Cs2TeBr4I2 is characterized by a band gap of around 1.73 eV.

What is the band gap of Pd1.25Te2? It has none, as it is a metal.

How wide is the band gap in AgInTe2? It's 0.96 eV.

Cu0.75Ag0.2InTe2 exhibits a band gap of around 0.93 eV.